SrTi(PO4)2 has a band gap of 3.6 eV. What is the band gap of Sr2MoO4? It has none, as it is a metal. Sr0.95Ti0.95Cu0.05O3 is a wide-gap material. Its band gap is 3.27 eV. Take the band gap of Sr2SnO4 to be 4.6 eV. The band gap of Sr2MnGe2OS6 is about 3.2 eV. The band gap of SrPt2Sb2 is 0 eV, as it is metallic.